Table 5. Band gap of some solids
Material	$E_g$ (eV)
Be	0
Be₂₂Tc	0
TaBe₁₂	0
VBe₁₂	0
Be₂₂W	0
CaBi₃	0
Ba₂Bi₃	0
LaPdBi	0.05
CaBi₂Nb₂O₉	3.46
BiNiO₃	1.1